For lithium triniobate (LiNb3O8), $E_g$ = 3.71 eV. Na3BiO4 possesses a band gap of about 2.61 eV. The band gap of C5H6IN3O2 (2.53 eV) is narrower than that of NH4Zn2BO3Cl2 (6.53 eV).